formula, source, value [1e-12 erg per ion pair]
"RbBr (Fm-3m, powder): Work P*deltaV per RbBr ion pair to change rocksalt into the CsCl-type structure at the 4.51 kbar transition, from the measured transition pressure and lattice parameters; positive means the CsCl type lies higher in Helmholtz free energy (about 0.03 eV per pair)", measured, 0.05